Na6Pb3(PS4)4's band gap is 2.7 eV.

The conduction band of lead selenohypodiphosphate lies around 1.88 eV above its valence band.

Pb3Yb is a metal, with no band gap.

Consider Pb0.9Cd0.1I2, which has a band gap of 2.4 eV.